Laboratory data

| composition | standard entropy [J/(mol K)], experimental |
|---|---|
| Be2SiO4 (R-3, 298.15 K) | 63 |
| PtS2 (P-3m1, 298.15 K) | 75 |
| CaMgSi2O6 (C2/c, 298.15 K) | 143 |
| HfCl4 (P2/c, 298.15 K) | 191 |